Values from experiment

compound	unit cell (measured)
CaC4O10N2H10 (C2/c, 293 K)	9.79 Å³ per atom
Te0.995Se0.005 (P3221, nanostructure)	c = 5.895 Å